C26H16
Forbidden gap: 1.4 eV

C8H6Cl2N2
Forbidden gap: 3.8 eV